Ge0.825Sn0.175
Bandgap: 0.38 eV

Tl4Sn5S12
Bandgap: 1.51 eV

Li2ZnSnSe4
Bandgap: 2.0 eV

Cs2SnP2Se6
Bandgap: 2.06 eV

SrCdSnS4
Bandgap: 2.05 eV

Cs2SnCl2.97Br3.03
Bandgap: 3.59 eV

zirconium nickel stannide
Bandgap: 0.46 eV

MgSn(OH)6
Bandgap: 4.09 eV

tin(IV) oxide (SnO2)
Bandgap: 3.6 eV

KGaSnS4
Bandgap: 2.1 eV